LaOCuSe is a semiconductor whose energy gap is 2.8 eV.

Consider ZnTa₂O₆, which has an energy gap of 4.36 eV.

LiNb0.3Ta0.7O3 has an energy gap of approximately 4.09 eV.

The valence and conduction bands of NiAl₂O₄ are separated by 3.34 eV.